Consider Zn0.76Ga0.24N0.24O0.76, which has a band gap of about 2.83 eV. For Cs2ZnGe3S8, the band gap is 3.32 eV. The accepted value for the band gap of ZnS0.5Te0.5 is 2.36 eV. Eu(ZnAs)2 is known to have a band gap of about 1.12 eV. Another example is ZnSc2S4, with a band gap of around 2.1 eV. The conduction band of ZnLa2Se4 lies about 1.86 eV above its valence band. Zn0.07Cd0.93S has a 2.5 eV band gap. What is the band gap of SrZnSnSe4? It is 2.14 eV. Zinc silicon diarsenide possesses a band gap of approximately 1.7 eV. The band gap in CZSiS (Cu2ZnSiS4) amounts to about 3.04 eV.